How wide is the gap in mercury(II) bromide iodide (HgIBr)? It's 2.7 eV. The gap in HgEuGeSe4 amounts to around 1.97 eV. YHg3 is a metal (Eg = 0 eV). Hg3Li is a metal, with no gap. Hg4Na is metallic, so its gap is 0 eV. It takes approximately 2.2 eV to lift an electron across the gap of mercury monoxide. HgIn2Te4 is a semiconductor whose gap is about 0.86 eV. MnHg is a metal (Eg = 0 eV). Cs2Hg3S4 is a semiconductor whose gap is 2.81 eV. Take the gap of HfS1.2Se0.8 to be about 1.66 eV.